C₂₀H₆F₁₂N₂S₂
Band gap: 2.91 eV

CuSCN
Band gap: 3.5 eV

C₁₄H₁₀
Band gap: 3.9 eV

ScNi₂B₂C
Band gap: 0 eV

CaMg₂N₂
Band gap: 3.2 eV

Ca₃Cu₂O₄Cl₂
Band gap: 1.4 eV